| Material | Band-gap energy (eV) |
|---|---|
| NbRu3 | 0 |
| Al2Ru | 0.3 |